{"formula": "SnPO3F (P21/c)", "source": "measured", "unit cell": "14.88 Å³ per atom"}
{"formula": "YRh3B (Pm-3m, powder, 300 K)", "source": "measured", "unit cell": "a = 4.165 Å"}
{"formula": "In2.67S3.5Se0.5 (Fd-3m)", "source": "measured", "unit cell": "a = 10.823 Å"}
{"formula": "H10C5N4O4 (P21/c, 293 K)", "source": "measured", "unit cell": "8.84 Å³ per atom"}
{"formula": "MnSb (P63/mmc)", "source": "measured", "unit cell": "a = 4.157 Å, c = 5.765 Å, 21.57 Å³ per atom"}
{"formula": "CsMnF3 (P63/mmc, 6-layer polytype)", "source": "measured", "unit cell": "a = 6.213 Å, c = 15.074 Å"}
{"formula": "K2UMoI2O12 (P21/c, 193 K)", "source": "measured", "unit cell": "17.19 Å³ per atom"}
{"formula": "La5Pb3I (P63/mcm, 293 K)", "source": "measured", "unit cell": "a = 9.736 Å, c = 6.947 Å, 31.68 Å³ per atom"}